What is the gap of UNiGa? It has none, as it is a metal. The gap in nickel(II) fluoride (NiF2) amounts to around 9.0 eV. FeNi2Se4 is metallic, so its gap is 0 eV. MgTi(NiSb)2 is a narrow-gap material. Its gap is around 0.22 eV. E_g(Sr2Ni0.2Zn0.8TeO6) = 4.05 eV. For ScNiSb, the gap is about 0.38 eV.